BaHf0.057Zr0.943S3 is known to have a band gap of 1.87 eV.

Iron sulfarsenide (FeAsS) is characterized by a band gap of 0.78 eV.

It takes approximately 1.53 eV to lift an electron across the band gap of SnS0.83Se1.17.

PbSnS₂ is characterized by a band gap of 1.05 eV.